Table 4. Band-gap energy of some solids
Material	E_g (eV)
Si	1.12
Cu₂PbSiS₄	1.69
CeCoSi	0
YIr₂Si₂	0
Ag₂CdSiS₄	2.56
HfSi₂	0